Measured properties

- Sb (R-3m, 300 K): Cubic coefficient c in ω = 149.8 - 1.8 P + c P^3 (cm-1, P in GPa) for the A1g Raman mode under hydrostatic pressure up to about 8 GPa; negative means the softening accelerates: value (lab-measured) -0.032 cm-1/GPa^3